Cu2GeS0.6Se2.4 is known to have an energy gap of 1.07 eV. The accepted value for the energy gap of LaGaS2O is around 3.0 eV.